BaHf0.365Zr0.635S3 is a semiconductor whose bandgap is 1.89 eV. For Ba(CuSe)₂, the bandgap is approximately 1.63 eV.